CoU6 has no gap: it is a metal.

It takes around 3.2 eV to lift an electron across the gap of CoC2(SN)2.